The bandgap is 4.6 eV for Sr2Ta2O7, 4.81 eV for Sr4Ta2O9, 1.15 eV for Ba0.35Sr0.65Si2 and 1.9 eV for SrCdGeSe4.